Gd₄O₄Se₃ is a semiconductor whose forbidden gap is 1.46 eV. HfS0.8Se1.2's forbidden gap is approximately 1.54 eV. The forbidden gap of Y4O4Se2.83 is approximately 1.28 eV. What is the forbidden gap of Ba₂BiInSe₅? It is about 1.4 eV. The valence and conduction bands of RbTb₂CuSe₄ are separated by around 1.62 eV. Take the forbidden gap of Cu₂BaSiSe₄ to be 2.62 eV. Zn0.9Mn0.1Ga2Se4 is a semiconductor. Its forbidden gap is 2.34 eV. How wide is the forbidden gap in K2Mg0.5Zn2.5Se4? It's around 3.06 eV. The accepted value for the forbidden gap of La₃Se₄Cl is approximately 1.75 eV. BaSe is a wide-gap material. Its forbidden gap is around 3.7 eV.